For URhGa, the bandgap is zero.

Ni2SnU2 is a metal, with no bandgap.

U3Si is metallic, so its bandgap is 0 eV.

UNi2Ge2 is metallic, so its bandgap is 0 eV.

UTeO has no bandgap: it is a metal.

USb2 is a metallic conductor, and has no bandgap.